ThSi2 has a band gap of 0 eV. It is a metal. Ni3Th7 is metallic, so its band gap is 0 eV. For Ge12Pt4Th, the band gap is zero. It takes 3.0 eV to lift an electron across the band gap of ThNF. K3Cu3Th2S7 has a 2.49 eV band gap. The band gap of ThB is 0 eV, as it is metallic.